Another example is SnS1.88Se0.12, with a band gap of around 2.01 eV.

Nd4Se3O4 ($E_g$ = 1.87 eV) is a semiconductor.

The band gap in K3AgSn3Se8 amounts to approximately 1.8 eV.

Europium selenide is known to have a band gap of around 1.8 eV.

K0.8Fe1.6Se2 has a 0.5 eV band gap.

AgAlGeSe4 has a band gap of 2.02 eV.